Experimental results

## Li (Im-3m, polycrystal, 303 K): Resistivity of bcc Li at 303 K under 1.96 GPa of hydrostatic pressure, up from 9.81e-8 Ohm m at 0.245 GPa
Experimental results
value: 10.72 1e-8 Ohm m

## Rb (Im-3m, 303 K): Electrical resistivity of solid bcc Rb at 303 K under a pressure of 2.94 GPa, having risen from a minimum of 4.17e-8 Ohm m at 1.47 GPa; the zero-pressure value is 13.28e-8 Ohm m
Experimental results
value: 6.55 1e-8 Ohm m

## K (Im-3m, 273 K): Electrical resistivity of solid potassium at 273 K under a hydrostatic pressure of 0.098 GPa, down from 6.453e-8 Ohm m at zero pressure
Experimental results
value: 5.392 1e-8 Ohm m

## Rb (Im-3m, 303 K): Electrical resistivity of solid bcc Rb at 303 K under a hydrostatic pressure of 0.980 GPa, down from 13.28e-8 Ohm m at zero pressure
Experimental results
value: 4.43 1e-8 Ohm m